The valence and conduction bands of ZnCdSe2 are separated by 2.1 eV.

With a band gap of 1.38 eV, Cu2CdSnS4 is a semiconductor.

Cs2CdSn3Se8 is characterized by a band gap of 2.16 eV.

The conduction band of Cs4Cd(BiCl6)2 lies 3.2 eV above its valence band.

Eg(Li2CdSnSe4) = 2.2 eV.

CdTe is known to have a band gap of 1.48 eV.

Cd0.45Mg0.55Se is a semiconductor with a band gap of 2.82 eV.

CdCl2 has a 6.4 eV band gap.

CdI2 (Eg = 3.5 eV) is a wide-gap material.

Cd0.9766Zn0.0234Te (Eg = 1.51 eV) is a semiconductor.